TiC (Fm-3m, load 0.006 N) by measurement -> nanoindentation hardness 31 GPa
Li (Im-3m, polycrystal) by measurement -> nanoindentation hardness 0.0075 GPa